Measured properties

C16H23N3O6 (P1, 120 K) | lab-measured | unit cell 8.83 Å³ per atom
CoH10C4O6 (P21/c, 173 K) | lab-measured | unit cell 8.95 Å³ per atom
La2Zr2O7 (Fd-3m, powder, cubic pyrochlore, 300 K) | lab-measured | unit cell a = 10.802 Å
KCoB4O6F3 (P21/c, 100 K) | lab-measured | unit cell 10.04 Å³ per atom
Pr2Te4MoO14 (P-1, 293 K) | lab-measured | unit cell 16.03 Å³ per atom
KHC3S2O4F6 (C2/c, 294 K) | lab-measured | unit cell 14.00 Å³ per atom
Hf3Nb2Ga3 (P63/mcm) | lab-measured | unit cell a = 7.879 Å, c = 5.447 Å, 18.30 Å³ per atom
CaAlSiO4F (C2/c) | lab-measured | unit cell 10.76 Å³ per atom
ZrO2 (P42/nmc, powder) | lab-measured | unit cell a = 3.599 Å, c = 5.159 Å
B4.222C (R-3m) | lab-measured | unit cell a = 5.599 Å, c = 12.08 Å
Si0.988Al0.014Na0.007O2 (Pbcn) | lab-measured | unit cell a = 4.097 Å, b = 5.046 Å, c = 4.495 Å
HfCl4 (P2/c) | lab-measured | unit cell a = 6.327 Å, b = 7.377 Å, c = 6.2 Å
Er2Te5O13 (P-1) | lab-measured | unit cell 15.19 Å³ per atom
Ti2AlN (P63/mmc, powder) | lab-measured | unit cell a = 2.989 Å, c = 13.615 Å
C3H6O (P21/c, powder, 100 K) | lab-measured | unit cell b = 4.224 Å
C5H11 (P-1, 150 K) | lab-measured | unit cell 7.93 Å³ per atom